{"formula": "GaSb (F-43m): Regular-solution interaction parameter Omega for In replacing Ga in zinc-blende Ga(1-x)In(x)Sb, with mixing enthalpy = Omega x(1-x) per mole of formula units relative to GaSb and InSb; positive means mixing costs energy. Indirect estimate from the measured solidus and liquidus, the lower of two quoted values", "source": "measured", "value [kcal/mol]": 1.47}
{"formula": "ZrC (Fm-3m, powder): Regular-solution interaction energy for mixing Zr and Hf on the metal sublattice of rock-salt (Zr,Hf)C, E(Zr-Hf) minus the mean of E(Zr-Zr) and E(Hf-Hf), from activity ratios near 2500 K at Hf fractions 0.2 to 0.8. Positive means mixing costs energy, the excess being x(1-x) times this value; uncertainty 0.3 kcal/mol", "source": "measured", "value [kcal/mol]": 1.9}
{"formula": "HfC (Fm-3m): Regular-solution interaction energy for mixing Zr and Hf on the metal sites of rock-salt ZrxHf1-xCy, E(Zr-Hf) - [E(Zr-Zr) + E(Hf-Hf)]/2, per mole of metal sites, fitted over x = 0.2 to 0.8 and y = 0.82 to 0.96 near 2500 K. Positive means that mixing costs energy, the mixing energy being x(1-x) times this value. Uncertainty 0.3 kcal/mol", "source": "measured", "value [kcal/mol]": 1.9}
{"formula": "ZrC (Fm-3m, powder): Zr-Hf interaction (regular-solution) parameter W = E(Zr-Hf) - [E(Zr-Zr) + E(Hf-Hf)]/2 on the metal sublattice of rock-salt ZrxHf1-xCy (x = 0.2 to 0.8, y = 0.82 to 0.96) near 2500 K, uncertainty 0.3; the mixing energy per mole of metal is W x(1-x), and positive means mixing costs energy", "source": "measured", "value [kcal/mol]": 1.9}